Values from experiment

| formula | value [A], lab-measured |
|---|---|
| NbN (P63mc): Lattice constant a of NbN in the hexagonal anti-NiAs phase (delta-prime NbN, P63/mmc, two formula units per cell); the value of that phase itself, not a difference from wurtzite | 2.967 |
| HgSe (F-43m): Second shortest of the three pairs of Hg-Se neighbour distances in HgSe after its change from zinc blende to the trigonal cinnabar structure (P3121/P3221), measured under a pressure of 2.25 GPa | 2.941 |
| CdO (Fm-3m, powder, 295 K): Nearest-neighbour Cd-O distance in CdO with 70% of the Cd replaced by Ca, at room temperature (2.347 A in pure CdO) | 2.374 |
| Ta (Im-3m, powder, 85 K): Cubic lattice constant a of metastable A15-type (Pm-3n, beta-W type) tantalum at 85 K and ambient pressure; the value for the new phase itself (bcc Ta in the same sample has a = 3.303 A) | 5.281 |
| BaYCo2O5 (P4/mmm, powder, 300 K): Lattice constant c at 300 K in the G-type antiferromagnetic state, against 7.4994 Å in the tetragonal paramagnet at 400 K; the decrease includes ordinary thermal contraction over 100 K | 7.4808 |
| Co3S4 (Fd-3m, powder, 295 K): Co-S bond length on the octahedral (6-fold) site when Ni replaces all the tetrahedral Co of Co3S4 (NiCo2S4), at room temperature, ±0.007 Å; it is 2.268 ± 0.013 Å in undoped Co3S4 in the same work, so the change is within the error | 2.265 |
| CeO2 (Fm-3m): La-O nearest-neighbour bond length in CeO2 with 10% of the Ce replaced by La | 2.465 |
| ReO3 (Pm-3m, powder): Hexagonal lattice constant c of the P6322 polymorph of ReO3 (quenched from 8 GPa and 1173 K), at ambient pressure and room temperature; approximate value | 4.48 |
| BaO2 (I4/mmm, powder, 300 K): Lattice constant b of the high-pressure Cmmm phase of BaO2 (Z=2, O-O dumbbells along a), formed from I4/mmm, measured at 49.4 GPa and room temperature | 3.8922 |
| MnO2 (Pnma, powder): Lattice constant a of MnO2 in the Pnnm (CaCl2-type) structure, measured under a pressure of 7.3 GPa; this phase forms from rutile-type MnO2 above about 0.3 GPa | 4.437 |
| AlF3 (R-3c, powder, 295 K): Hexagonal lattice constant c when compressed to 39.1 GPa (12.4456 Å at zero pressure) | 12.122 |
| ScN (Fm-3m, film, 130 nm, along c): Out-of-plane lattice constant of an epitaxial ScN(001) film after carbon-ion implantation (about 1e15 cm-2, 35 keV), expanded from 4.50 A before implantation. The authors place most of the carbon on N sites but ascribe the expansion to interstitial-carbon defect complexes | 4.56 |